Li2Nd2Ti3O10 is a wide-gap material. Its band gap is about 3.65 eV. The band gap in lithium zinc nitride amounts to 1.98 eV. Lithium ditungstate (Li2W2O7) is a wide-gap material whose band gap is 4.03 eV. Li2PbGeS4's band gap is approximately 2.41 eV. LiLa3GeS7 exhibits a band gap of 3.02 eV. Lithium hexatitanate is a wide-gap material with a band gap of 3.52 eV. Consider Li4CdSn2S7, which has a band gap of about 2.59 eV. Lithium manganese oxide (LiMn2O4) is a semiconductor. Its band gap is 1.2 eV. The conduction band of cesium lithium yttrium bromide (Cs2LiYBr6) lies approximately 5.7 eV above its valence band. SrLiAl3N4 exhibits a band gap of approximately 4.7 eV.